Gadolinium orthoaluminate (GdAlO₃) is an insulator with a band gap of 7.08 eV.

The accepted value for the band gap of Gd₂Ti₂S₂O₅ is around 1.88 eV.

GdBrH₂ has a band gap of 2.66 eV.

$E_g$(gadolinium sesquichloride (Gd₂Cl₃)) = 0.85 eV.

Gadolinium orthoferrite exhibits a band gap of about 2.21 eV.

For Gd₄Sb₃, the band gap is zero.